Table 2. Gap of some solids
Material	$E_g$ (eV)
CeS	0
CeSi	0
CeYbS3	1.3
CeErS3	1.3
Ce3PtIn11	0
CeORuP	0
CaCe2S4	2.15
CeGa2	0
Ce3Sn7	0
CeV2BiO8	1.69